B (β-rhombohedral)
Band-gap energy: 1.56 eV

KZn2BO3Cl2
Band-gap energy: 6.39 eV

UIr3B2
Band-gap energy: 0 eV

B2O3
Band-gap energy: 9.0 eV

SrB6
Band-gap energy: 1.0 eV

CeNi2B2C
Band-gap energy: 0 eV

B2S3
Band-gap energy: 3.7 eV

YPd2B2C
Band-gap energy: 0 eV

VB
Band-gap energy: 0 eV

Li2Pd3B
Band-gap energy: 0 eV